Fe2B2O5 is a wide-gap material. Its band gap is about 3.6 eV.

CuBS2 has a 3.61 eV band gap.